Reported measurements

C4H3N (P-1, 298 K) by measurement -> unit cell 10.20 Å³ per atom
C3H3O4N2F2 (P21/c, 293 K) by measurement -> unit cell 10.50 Å³ per atom
CaPdAs (Pnma, powder, 295 K) by measurement -> unit cell a = 7.136 Å, b = 8.64 Å, c = 16.59 Å
C16H12O (P21/c, 293 K) by measurement -> unit cell a = 8.319 Å, b = 16.294 Å, c = 9.718 Å
C15H7Cl2N4O2 (P21/c, 293 K) by measurement -> unit cell a = 6.872 Å
Bi4RuBr2 (C2/m) by measurement -> unit cell b = 6.639 Å
NaMoPO6 (P21/c) by measurement -> unit cell 12.76 Å³ per atom
Pr4Ni3O10 (P21/c, 298 K) by measurement -> unit cell b = 5.471 Å